Laboratory data

LiH (Fm-3m) by measurement -> elastic constant C11 63.6 GPa
CdSe (P63mc, 300 K) by measurement -> elastic constant C11 74.9 GPa
RbI (Fm-3m, on a single crystal) by measurement -> elastic constant C11 25.8 GPa
Ag0.96Au0.04 (Fm-3m) by measurement -> elastic constant C11 124.1 GPa
CaMg(CO3)2 (R-3) by measurement -> elastic constant C11 204.1 GPa
Te (P3121) by measurement -> elastic constant C11 33 GPa
AgCl (Fm-3m, at a low temperature, from ultrasonic speeds of sound, on a single crystal) by measurement -> elastic constant C11 75.8 GPa
YAl3(BO3)4 (R32, 295 K) by measurement -> elastic constant C11 404.7 GPa
NdGaO3 (Pnma, 77 K) by measurement -> elastic constant C11 313.5 GPa
NbV (Im-3m) by measurement -> elastic constant C11 226.7 GPa
Fe1.09Ni2.91 (Fm-3m) by measurement -> elastic constant C11 230.4 GPa
Zr(WO4)2 (P213, 0 K) by measurement -> elastic constant C11 161.8 GPa
Mg3Al2Si3O12 (Ia-3d, garnet) by measurement -> elastic constant C11 296.2 GPa
NaCl (Fm-3m, at 4.2 K, on a single crystal) by measurement -> elastic constant C11 57.3 GPa
Pb (Fm-3m, at room temperature, on a single crystal) by measurement -> elastic constant C11 49.5 GPa
Ag (Fm-3m) by measurement -> elastic constant C11 122.2 GPa